composition, source, unit cell
"Ba2CaMoO6 (I4/m, powder, tetragonal tilted double perovskite (a0a0c-), 100 K)", measured, "a = 5.906 Å, c = 8.388 Å"